Experimental results

[lab-measured] Ga2O3 (R-3c, roughly, from a Tauc plot, at room temperature, by optical transmission, on a film): optical gap = 5.4 eV
[lab-measured] MgSiN2 (Pna21, fitted as an indirect gap, at an unstated temperature, from a Tauc plot of transmittance, on a film): optical gap = 5.77 eV